Experimental results

[experimental] GeTe (R3m): Entropy gained when rhombohedral (R3m) GeTe turns into the cubic rocksalt phase on heating: high end of the range 0.9 to 3.1 J/(mol K) found for samples of differing stoichiometry: value = 3.1 J/(mol K)
[experimental] YVO3 (Pnma, 200 K): Entropy of the second-order G-type orbital-ordering transition at 200 K, per mole of YVO3; positive means entropy gained on warming from the monoclinic P21/c phase to the orbitally disordered Pnma phase: value = 1.56 J/(mol K)